What is the band gap of Os3Th7? It has none, as it is a metal. Ru2Th is metallic, so its band gap is 0 eV. Th3P4 exhibits a band gap of 0.43 eV. Ir2Th is a metal ($E_g$ = 0 eV). ThGa4Co has a band gap of 0 eV. It is a metal. For IrSi3Th, the band gap is zero.